The band gap is 3.27 eV for Sr0.95Ti0.95Cu0.05O3 and 1.7 eV for Eu2CuO4.